| Crystal | Eg (eV) |
|---|---|
| CaPd2Bi2 | 0 |
| PdGa5 | 0 |
| SrPdGe3 | 0 |
| PdSe | 0.2 |
| PdTl2 | 0 |
| YPd2Si2 | 0 |
| LaPd2Ge2 | 0 |
| LaPd2Sb2 | 0 |
| Al2NpPd5 | 0 |
| CePd2Si2 | 0 |